Experiments find that Rh0.5Pt0.5 (Fm-3m) has a unit cell of a = 3.864 Å.
Experiments find that CeIr2 (Fd-3m) has a unit cell of a = 7.581 Å.
Experiments find that TiHgO3 (R-3c) has a unit cell of a = 5.378 Å, c = 13.604 Å.
Experiments find that C5H4O4 (Cmcm, 150 K) has a unit cell of a = 9.717 Å, b = 9.211 Å, c = 6.035 Å, 10.39 Å³ per atom.
Experiment gives Zr3Tl2OF12 (R-3m, 293 K) a unit cell of a = 7.703 Å, c = 30.017 Å, 14.28 Å³ per atom.
Experiments find that MnH18C4N8Cl4O4 (P21/c, 293 K) has a unit cell of 10.54 Å³ per atom.
Experiment gives MnCo3 (Im-3m) a unit cell of a = 2.85 Å.
Experiments find that TlCdSb (Pnma) has a unit cell of a = 8.177 Å, b = 4.885 Å, c = 8.514 Å, 28.34 Å³ per atom.
Experiment gives NiCoCr (Fm-3m) a unit cell of a = 3.57 Å.
Experiment gives Fe3C (Pnma) a unit cell of a = 5.079 Å, b = 6.73 Å, c = 4.514 Å, 9.64 Å³ per atom.
Experiment gives LiCa10MgSb9 (P42/mnm) a unit cell of a = 11.866 Å, c = 17.181 Å, 28.80 Å³ per atom.
Experiments find that NaC6O8N2H14Cl3 (P-1, 200 K) has a unit cell of 10.90 Å³ per atom.